{"formula": "SnS (Pnma, monolayer, orthorhombic monolayer, UV-visible absorption)", "source": "lab-measured", "optical gap [eV]": 1.4}
{"formula": "Mo0.25W0.75S2 (P-6m2, 1 layer, reflectance contrast, 300 K)", "source": "lab-measured", "optical gap [eV]": 1.9}
{"formula": "WSeS (P3m1, film, 1 layer, photoluminescence, 0 K)", "source": "lab-measured", "optical gap [eV]": 1.9}
{"formula": "CsCdBr3 (P63/mmc, experimental value quoted from earlier work)", "source": "lab-measured", "optical gap [eV]": 4.1}
{"formula": "TiO2 (I41/amd, the edge, not the first allowed direct transition, at room temperature, by optical absorption)", "source": "lab-measured", "optical gap [eV]": 3.2}
{"formula": "Cs3Bi2Cl9 (Pnma, UV-vis absorption)", "source": "lab-measured", "optical gap [eV]": 3.0}
{"formula": "P (Cmce, nanostructure, 3 layers, polarised reflectance, 77 K)", "source": "lab-measured", "optical gap [eV]": 0.8}
{"formula": "Sn0.9V0.1O2 (P42/mnm, nanostructure, UV-visible diffuse reflectance)", "source": "lab-measured", "optical gap [eV]": 2.2}
{"formula": "SnO2 (P42/mnm, film, rutile, UV-Vis absorption)", "source": "lab-measured", "optical gap [eV]": 3.5}
{"formula": "BaTeO3 (P21/m, from a Tauc plot for direct transitions, at an unstated temperature, by diffuse reflectance, on a powder)", "source": "lab-measured", "optical gap [eV]": 3.8}
{"formula": "Ba2B5O9Cl (Pnn2, powder, UV-vis-NIR diffuse reflectance, 300 K)", "source": "lab-measured", "optical gap [eV]": 6.6}
{"formula": "BiTeCl (P63mc, infrared transmission onset, 300 K)", "source": "lab-measured", "optical gap [eV]": 0.7}
{"formula": "Cu2CdSiS4 (Pmn21, at an unstated temperature, by diffuse reflectance spectroscopy)", "source": "lab-measured", "optical gap [eV]": 2.5}
{"formula": "Hg2GeSe4 (I-4, at an unstated temperature, by diffuse reflectance)", "source": "lab-measured", "optical gap [eV]": 1.2}
{"formula": "Cs3Bi2Br4.44I4.56 (P-3m1, diffuse reflectance)", "source": "lab-measured", "optical gap [eV]": 2.1}
{"formula": "V2O5 (Pmmn, orthorhombic layered (Pmmn), transmission EELS, 300 K)", "source": "lab-measured", "optical gap [eV]": 2.3}